LaNi2P2
Band gap: 0 eV

OsZrP
Band gap: 0 eV

In3As1.989P1.011
Band gap: 0.7 eV

CeCd3P3
Band gap: 0.75 eV

yttrium monophosphide
Band gap: 1.0 eV

LaZn3P3
Band gap: 0.4 eV

CeOs4P12
Band gap: 0.3 eV

lead hexathiohypodiphosphate
Band gap: 2.57 eV

aluminium phosphide
Band gap: 2.45 eV

Cd3As1.32P0.68
Band gap: 0.23 eV